KTiAsO5 is a wide-gap material whose gap is about 3.29 eV. For barium titanium sulfide (BaTiS3), Eg = 0.3 eV.